Te2Mo (P63/mmc): Splitting between the two highest valence bands at K (upper minus lower, from spin-orbit and interlayer coupling) in bulk-like 2H-MoTe2 of more than 10 layers by measurement -> value 0.252 eV
SrO (Fm-3m): Energy needed to form one Schottky pair (one Sr vacancy plus one O vacancy) in SrO, upper end of the 3.7-4.0 eV range estimated from high-temperature experiments; positive means it costs energy by measurement -> value 4 eV
GaCuSe2 (I-42d): Band-gap bowing parameter b for Ag replacing Cu in Cu(1-w)Ag(w)GaSe2, defined by Eg(w) = (1-w)Eg(CuGaSe2) + w Eg(AgGaSe2) - b w(1-w); positive b means the gap lies below the straight line between the end members by measurement -> value 0.28 eV
Ga2O3 (C2/m): Photon energy of the absorption peak that lifts an electron from the valence band into the in-gap level of the singly positive tetrahedral-site Ga(I) vacancy (+1 to 0 charge state; probably the split-vacancy form). A vertical optical transition, measured upward from the valence band; assigned by comparison with hybrid DFT by measurement -> value 1.63 eV